Reported measurements

In the laboratory, TiO2 (I41/amd) shows a unit cell of a = 3.771 Å, c = 9.43 Å, 11.17 Å³ per atom.